Bismuth sulfide has a wider band gap (1.3 eV) than caesium bismuthide (0.5 eV).

Calcium bismuth niobate is a wide-gap material whose band gap is 3.46 eV.

Another example is bismuthyl fluoride, with a band gap of approximately 3.6 eV.

Going from C₂₄H₅₆BiI₉N₄ to SrBi₂O₆, the band gap rises from 1.58 eV to 1.93 eV.